composition & method & value [% of Sr replaced by Ba] \\
\hline
SrAl4 (I4/mmm): Approximate share of the Sr in SrAl4 that must be replaced by Ba for the charge-density-wave order to vanish (its ordering temperature drops abruptly from about 100 K to zero there) & experiment & 50 \\